The band gap of Al2(FeSi)3 (0.18 eV) is narrower than that of In2FeS4 (1.38 eV).